Going from LiLa3SnS7 to NaInS1.5Se0.5, the band gap rises from 2.4 eV to 2.89 eV. What is the band gap of In8S2.82Te12.18? It is about 1.12 eV. It takes 3.0 eV to lift an electron across the band gap of Ba3GeS5. With a band gap of around 2.23 eV, RbBiGeS4 is a semiconductor. The valence and conduction bands of KSnAsS5 are separated by approximately 2.11 eV.